The valence and conduction bands of Cs2InAgBr6 are separated by approximately 2.36 eV. What is the energy gap of In4SnSe4? It is 1.6 eV. LaRhIn5 is metallic, so its energy gap is 0 eV. Zn2InGaO5 is a wide-gap material with an energy gap of around 3.23 eV.